[experimental] K2MoI4O14 (C2/c, 293 K): unit cell = 16.26 Å³ per atom
[experimental] KLaTiO4 (P4/nmm, powder, 298 K): unit cell = a = 3.842 Å, c = 13.47 Å
[experimental] CoFeMnGe (F-43m, quaternary Heusler, Y type): unit cell = a = 5.76 Å
[experimental] TiO2 (I41/amd, powder): unit cell = a = 3.785 Å, c = 9.494 Å
[experimental] BiI (C2/m, 295 K): unit cell = a = 14.213 Å, b = 4.423 Å, c = 19.939 Å
[experimental] Mn3CoSi0.025Ge0.975 (P213, 295 K): unit cell = a = 6.393 Å
[experimental] ZrNi (Cmcm, powder, orthorhombic Cmcm, 300 K): unit cell = a = 3.262 Å, b = 9.972 Å, c = 4.103 Å
[experimental] Cu0.85Fe0.15O (C2/c, doped, monoclinic tenorite): unit cell = a = 4.68 Å, b = 3.42 Å
[experimental] PuBi (Fm-3m): unit cell = a = 6.35 Å
[experimental] Sr2B2O5 (P21/c): unit cell = 13.58 Å³ per atom
[experimental] BaY2ZnO5 (Pnma, powder, orthorhombic green phase (BaY2CuO5 type), (Pbnm setting): unit cell = a = 7.07 Å, b = 12.337 Å, c = 5.709 Å
[experimental] KTbH2C2SO9 (P21/c, 113 K): unit cell = 11.68 Å³ per atom